Some typical values of the band gap are 4.32 eV for ZnCN2 and 0 eV for La2C3.